The accepted value for the band gap of CLYC is about 7.5 eV.

The band gap of Y₂Co₁₇ is 0 eV, as it is metallic.

Re₂Y is a metal (Eg = 0 eV).

Another example is Y₃Si₅N₉O, with a band gap of 4.0 eV.